## C10H12N2O7 (P1, 298 K)
Experimental results
unit cell: 9.33 Å³ per atom

## CoGa2O4 (Fd-3m)
Experimental results
unit cell: a = 8.327 Å